Table 5. Band gap of some solids
Material	Eg (eV)
K3Cu3Th2S7	2.49
K2Cd3Te4	2.26